Values from experiment

compound & method & value [GPa] \\
\hline
PbTe (Fm-3m, powder, rocksalt, 300 K): rocksalt to high-pressure structure, on compression & experiment & 5.7 \\
CH4N2S (Pnma): Pressure above which ambient thiourea (phase V, Pnma, Z = 4) transforms at room temperature to phase VI (Pbnm, cell tripled along the original b axis, Z = 12) & experiment & 0.38 \\
VN (Fm-3m, 295 K): Zero-pressure bulk modulus K0 = -V dP/dV from the measured fall of cell volume on room-temperature compression to 76 GPa in silicone oil (fitted together with K0' = 5.86) & experiment & 328.4 \\
FeSi (Pm-3m): Zero-pressure bulk modulus K0 = -V dP/dV of CsCl-type (B2) FeSi at 300 K, from the equation of state measured on compression to 67 GPa; positive means the cell shrinks under pressure & experiment & 225 \\